Band gap
- ErNi0.96Sb: 0.1 eV
- ErMn6Sn6: 0 eV
- Lu0.5Er0.5VO4: 3.68 eV
- Er: 0 eV
- ErPdSb: 0.28 eV
- EuNi2P4: 0 eV